Another example is Ho2S3, with a bandgap of 2.58 eV.

HoBi is metallic, so its bandgap is 0 eV.